Measurements on BaCoSO (Cmcm, powder) yield a unit cell of a = 3.99 Å, b = 12.76 Å, c = 6.11 Å.
Measurements on Li1.25Al0.25Ti1.5O4 (Fd-3m, ceramic, cubic spinel) yield a unit cell of a = 8.35 Å.
By experiment, one obtains for K3V3P4H2O17 (Pnna, 297 K) a unit cell of a = 10.72 Å, b = 20.85 Å, c = 6.53 Å, 12.6 Å³ per atom.
Measurements on NaBiO2 (C2/c) yield a unit cell of a = 7.39 Å, b = 7.26 Å, c = 5.88 Å.
By experiment, one obtains for SrLaTiFeO6 (Pnma) a unit cell of a = 5.55 Å, b = 7.81 Å, c = 5.53 Å.
By experiment, one obtains for Cd2Re2O7 (Fd-3m, powder, cubic pyrochlore, 300 K) a unit cell of a = 10.23 Å.
By experiment, one obtains for PbO (Pbcm) a unit cell of c = 4.74 Å.
By experiment, one obtains for C2H7O4N4SCl (P-1, 295 K) a unit cell of 11.0 Å³ per atom.
By experiment, one obtains for Eu2B4Rh5 (Fmmm) a unit cell of a = 5.49 Å, b = 9.91 Å, c = 11.24 Å, 13.9 Å³ per atom.
Measurements on Ni45Co5Mn36.6In13.4 (Fm-3m, L2_1 full Heusler austenite, 300 K) yield a unit cell of a = 5.95 Å.
By experiment, one obtains for LaSi2Ag2 (I4/mmm) a unit cell of a = 4.29 Å, c = 10.64 Å, 19.6 Å³ per atom.
By experiment, one obtains for C19H14F6N2 (Pna21, 90 K) a unit cell of a = 21.8 Å, b = 4.79 Å, c = 31.64 Å.
Measurements on NbS2 (P-6m2, film, 1 layer) yield a unit cell of a = 3.31 Å.
By experiment, one obtains for H7C6O3F (P212121, 150 K) a unit cell of a = 6.71 Å, b = 8.16 Å, c = 10.75 Å, 8.6 Å³ per atom.
By experiment, one obtains for Eu3As2S8 (R-3c, 293 K) a unit cell of a = 9.25 Å, c = 27.7 Å, 26.3 Å³ per atom.
By experiment, one obtains for Sc2Ir6B (Fm-3m, ordered double perovskite boride (boron-vacancy ordered, K2PtCl6-type arrangement)) a unit cell of a = 7.96 Å.
Measurements on SrCO3 (Pnma, powder) yield a unit cell of c = 8.41 Å.
By experiment, one obtains for K2SbAu (Cmcm) a unit cell of b = 7.86 Å.
By experiment, one obtains for ScInAgPd (Fm-3m) a unit cell of a = 6.58 Å.
Measurements on LiMn2O4 (Fd-3m) yield a unit cell of a = 8.24 Å, 10.0 Å³ per atom.
By experiment, one obtains for DyPdSn (Pnma, polycrystal) a unit cell of c = 7.9 Å.
Measurements on Zn0.5Cd0.5Fe2O4 (Fd-3m, powder, cubic spinel, 298 K) yield a unit cell of a = 8.56 Å.
Measurements on Ni1Ge0.984Al0.016 (Pnma) yield a unit cell of a = 5.39 Å, b = 3.44 Å, c = 5.82 Å.
Measurements on Al2O3 (R-3c) yield a unit cell of a = 4.76 Å, c = 13 Å, 8.5 Å³ per atom.
Measurements on C6H4N2O4 (P21/c) yield a unit cell of b = 5.47 Å.
By experiment, one obtains for C11H4F4 (P-1, 120 K) a unit cell of 10.8 Å³ per atom.
Measurements on SrTmCuTe3 (Cmcm, 293 K) yield a unit cell of c = 11.19 Å.
By experiment, one obtains for Tm5Si2Sb2 (Cmce) a unit cell of a = 14.77 Å, b = 7.72 Å, c = 7.74 Å, 24.5 Å³ per atom.
By experiment, one obtains for C6H5ON3S (P21) a unit cell of 10.9 Å³ per atom.
Measurements on Zn3Fe8NiO16 (Fd-3m) yield a unit cell of a = 8.44 Å.
Measurements on YbRh1.9Fe0.1Si2 (I4/mmm, doped, tetragonal) yield a unit cell of a = 4.01 Å, c = 9.85 Å.
By experiment, one obtains for C16H24Cl4CuN2 (Aea2, 293 K) a unit cell of a = 27.5 Å, b = 10.35 Å, c = 7.21 Å.